The conduction band of cadmium pyrotantalate lies around 3.35 eV above its valence band.

Li0.016Ni0.984O is characterized by a band gap of 3.85 eV.

The accepted value for the band gap of Hg₂Nb₂O₇ is about 1.8 eV.

RbBe₂BO₃F₂ is an insulator whose band gap is around 8.18 eV.